Nb₂Sn₂O₇ ($E_g$ = 2.3 eV) is a semiconductor.

Take the forbidden gap of AgGaO₂ (β) to be about 2.18 eV.

With a forbidden gap of 3.0 eV, LaGaS₂O is a semiconductor.

TaO₂F exhibits a forbidden gap of approximately 4.1 eV.

Ni₃(PO₄)₂ has a 4.74 eV forbidden gap.

The conduction band of CaMnGe₂O₆ lies 3.44 eV above its valence band.

NaAl₁₁O₁₇'s forbidden gap is 6.0 eV.

With a forbidden gap of about 3.12 eV, Ti0.9532V0.0468O2 is a wide-gap material.

C₃₀H₃₈N₂O₂S₂ is a semiconductor with a forbidden gap of about 2.52 eV.

K₂La₂Ti₃O₁₀ has a 3.6 eV forbidden gap.